Gd4Si2S3O7 (I41/amd) was studied experimentally, and its unit cell equals a = 11.775 Å, c = 13.783 Å, 14.93 Å³ per atom. As measured, Mn2.94Sn0.06O4 (I41/amd, film) is found to have a unit cell of a = 5.778 Å, c = 9.415 Å.